CsCdSmSe3 has a band gap of 2.47 eV.

With a band gap of 2.2 eV, ZnGa2Se4 is a semiconductor.

SeTh has no band gap: it is a metal.

For Tl2SiSe3, the band gap is around 2.1 eV.

RhSe2 exhibits a band gap of around 0.6 eV.

HfS1.2Se0.8's band gap is 1.66 eV.

Cs4GeP4Se12 has a 2.0 eV band gap.

Cu3AsSe4 (I-42m) is characterized by a band gap of 0.88 eV.

Cu2GeS0.6Se2.4 is a semiconductor with a band gap of 1.07 eV.

CsCu5Se3 exhibits a band gap of approximately 1.4 eV.